KZrCuS₃ is a semiconductor whose bandgap is 1.4 eV. With a bandgap of around 1.0 eV, K₂CsSb is a semiconductor.